How wide is the band gap in Hf2Se3S? It's around 1.35 eV.

The band gap of RuS1.90 is 1.25 eV.

Another example is strontium monosulfide (SrS), with a band gap of 4.1 eV.

It takes about 1.1 eV to lift an electron across the band gap of bismuth disulfide (BiS2).

For Bi1.1Sb0.9Te2S, Eg = 0.36 eV.

Another example is Li2NiSn3S8, with a band gap of 1.35 eV.